cadmium monoantimonide
Bandgap: 0.45 eV

Cd0.9Zn0.1Te
Bandgap: 1.57 eV

cadmium thiogermanate
Bandgap: 2.52 eV

Li₂Cd₃(SeO₃)₄
Bandgap: 4.88 eV